Some typical values of the forbidden gap are 2.6 eV for Na2GeSe3, 1.53 eV for SnS0.8Se1.2, 2.04 eV for Ga0.4In1.6Se3, 2.3 eV for La2Se3, 2.34 eV for Zn0.9Mn0.1Ga2Se4, 1.26 eV for Eu4O4Se3, 0.7 eV for RhSe3, 1.1 eV for InSbSe3, 3.5 eV for ZnAl2Se4 and 2.09 eV for Cs6Sn2Se4(PSe5)2.